Reported measurements

Experiments find that La2Mo2O7 (Pnnm) has a unit cell of a = 6.034 Å, b = 12.236 Å, c = 3.888 Å, 13.05 Å³ per atom.

Experiments find that Fe4As5O13 (P-1) has a unit cell of a = 8.924 Å.

Experiments find that Na2WO2F4 (Pbcn) has a unit cell of a = 5.074 Å, b = 18.253 Å, c = 5.437 Å, 13.99 Å³ per atom.

Experiments find that Re0.02W0.98O3 (P21/c) has a unit cell of a = 7.305 Å, b = 7.534 Å.

Experiments find that FeReO4 (P42/mnm) has a unit cell of a = 4.663 Å, c = 2.927 Å.

Experiments find that Fe5SiB2 (I4/mcm, powder, tetragonal Cr5B3-type) has a unit cell of a = 5.556 Å, c = 10.348 Å.

Experiment gives VCrMoO7 (P-1, 153 K) a unit cell of 13.91 Å³ per atom.

Experiment gives ZnCu2GeTe4 (I-42m, powder) a unit cell of a = 5.99 Å.